Take the band gap of Sr0.25Pb1.75GeSe4 to be about 1.45 eV.

The valence and conduction bands of Ge0.946Sn0.054 are separated by around 0.61 eV.

Consider HfGeTe4, which has a band gap of around 0.6 eV.

GeTa3 is a metallic conductor, and has no band gap.

What is the band gap of CeFeGe3? It has none, as it is a metal.

The accepted value for the band gap of TlInGe2Se6 is approximately 2.38 eV.